| Compound | Band gap (eV) |
|---|---|
| CaLa2Ti3O10 | 3.4 |
| CaMo6S8 | 0 |